| Material | Bandgap (eV) |
|---|---|
| CeAl4Ni | 0 |
| strontium monoaluminate | 6.5 |
| UCoAl | 0 |
| cadmium thioaluminate (CdAl2S4) | 4.2 |
| aluminum fluoride (AlF3) | 11.0 |
| lithium calcium aluminum fluoride | 12.65 |